| Material | Band gap (eV) |
|---|---|
| YTaN₂O | 2.1 |
| strontium hexaluminate (SrAl₁₂O₁₉) | 7.6 |
| diantimony tetroxide (SbO₂) | 3.26 |
| YMn₂O₅ | 1.21 |
| Rb1.54Cu0.77Ti7.23O16 | 2.35 |
| Cu₂PbO₂ | 1.7 |
| Gd₃Ga₃Al₂O₁₂ | 5.96 |
| strontium monoaluminate (SrAl₂O₄) | 6.5 |
| ScV0.4P0.6O4 | 3.61 |
| gadolinium manganite | 1.2 |